For ZnAg, the forbidden gap is zero.

For Eu(ZnAs)2, $E_g$ = 1.12 eV.

Zn3Ta2O8 has a forbidden gap of 4.5 eV.

The valence and conduction bands of V2Zn3O8 are separated by 2.96 eV.